Reported measurements

composition & method & NMR shielding span [ppm] \\
\hline
HgCl2 (Pnma, by static and magic-angle-spinning NMR, on a polycrystal, for Hg) & experiment & 3636 \\
MoS2 (P63/mmc, by magic-angle-spinning NMR, on 160-layer particles, for Mo) & experiment & 1574 \\
Ca2SnO4 (Pbam, by ¹¹⁹Sn NMR, for Sn) & experiment & 205 \\